Pb₉As₄S₁₅ has a bandgap of approximately 1.6 eV.

For InAs0.81P0.19, the bandgap is 0.56 eV.

Nickel arsenide (NiAs) has no bandgap: it is a metal.

Zinc diarsenide (ZnAs₂) possesses a bandgap of 0.92 eV.